It takes 0.94 eV to lift an electron across the energy gap of Sn4Se3S. What is the energy gap of Rb3Ta2AsS11? It is about 2.21 eV. Take the energy gap of SiSn2S4 to be around 2.0 eV. Eg(Cd4SiS6) = 2.75 eV.